CsZnYSe₃ is characterized by a bandgap of about 2.41 eV.

It takes 1.37 eV to lift an electron across the bandgap of Ba2As1.25Bi0.75Se5.

How wide is the bandgap in Pb0.975Na0.025Se0.5S0.25Te0.25? It's about 0.28 eV.

The bandgap in Bi₂TeSe₂ amounts to around 0.25 eV.

What is the bandgap of SnSe0.9Te0.1? It is 0.76 eV.

K₂ZnSn₂Se₆ is a semiconductor. Its bandgap is 1.71 eV.